LuMo₆Se₈ has a band gap of 0 eV. It is a metal.

The band gap of LuMo₆S₈ is 0 eV, as it is metallic.

Lu₂O₃ has a 5.5 eV band gap.

The valence and conduction bands of LiAg₃(RuO₃)₂ are separated by 0.1 eV.